Band gap
- Tl3Bi3(PS4)4: 1.88 eV
- Hg3Bi2S2Cl8: 3.26 eV
- Bi4Rh: 0 eV
- AgBiO3: 0.87 eV